Measurements on MgAgSb (I-4c2) yield a transverse speed of sound of 1.715 km/s. By experiment, one obtains for CuInTe2 (I-42d, at room temperature, by ultrasonic pulse-echo, on a polycrystal) a transverse speed of sound of 1.85 km/s. Measurements on Au (Fm-3m, polycrystal) yield a transverse speed of sound of 1.19 km/s. Measurements on ZrMo2 (Fd-3m, on a polycrystal) yield a transverse speed of sound of 2.76 km/s. By experiment, one obtains for Ca(HO)2 (P-3m1) a transverse speed of sound of 3.08 km/s. Measurements on CuBiSeO (P4/nmm, polycrystal, 295 K) yield a transverse speed of sound of 1.9 km/s. Measurements on Np (Pnma, polycrystal, 298 K) yield a transverse speed of sound of 2 km/s. Measurements on Ca5Al2Sb6 (Pbam, polycrystal, 300 K) yield a transverse speed of sound of 2.4 km/s. Measurements on CuFeS2 (I-42d, ceramic, tetragonal chalcopyrite, 300 K) yield a transverse speed of sound of 2.536 km/s. By experiment, one obtains for V2AlC (P63/mmc, by ultrasonic pulse echo, on a polycrystal) a transverse speed of sound of 4.91 km/s. Measurements on PbS (Fm-3m, from the shear modulus and density) yield a transverse speed of sound of 2.05 km/s. By experiment, one obtains for CaCO3 (R-3c, 295 K) a transverse speed of sound of 3.435 km/s.